SiO2 (P3121, alpha-quartz (trigonal, point group 32), 303.15 K) | experimental | elastic constant C33 106 GPa
GaS (P63/mmc) | experimental | elastic constant C33 38 GPa
Bi2Te3 (R-3m, 300 K) | experimental | elastic constant C33 48 GPa
La1.86Sr0.14CuO4 (I4/mmm, tetragonal) | experimental | elastic constant C33 257 GPa
KNbO3 (Amm2) | experimental | elastic constant C33 186 GPa
InPS4 (I-4) | experimental | elastic constant C33 41 GPa
GaSe (P-6m2, 295 K) | experimental | elastic constant C33 34 GPa
TaSi2 (P6422, at room temperature, by resonant ultrasound spectroscopy) | experimental | elastic constant C33 477 GPa
Hf (P63/mmc, 300 K) | experimental | elastic constant C33 197 GPa
SiO2 (P43212) | experimental | elastic constant C33 42 GPa
SiO2 (C2/c) | experimental | elastic constant C33 232 GPa
FePd (P4/mmm, 300 K) | experimental | elastic constant C33 227 GPa